Take the band gap of CaMgSi to be 0.26 eV. How wide is the band gap in Mg2SnS4? It's approximately 2.05 eV.